Band gap
- Ta₂Ge: 0 eV
- SbTa₃: 0 eV
- TaSSe: 0 eV
- K₇TaAs₄: 1.8 eV
- LiTa₃(Bi₂O₇)₂: 3.5 eV
- Na₂Ta₄O₁₁: 4.3 eV